Band gap
- CoNb₄Si: 0 eV
- Co0.6Zn0.4Fe2O4: 1.32 eV
- LuCoC₂: 0 eV
- CoTa₂: 0 eV
- CoP₂: 0.34 eV
- CoIn₈Y₂: 0 eV
- Co₂O₃: 1.8 eV
- CeCo₁₂B₆: 0 eV
- CoAs₂: 0.35 eV
- CeCo₃B₂: 0 eV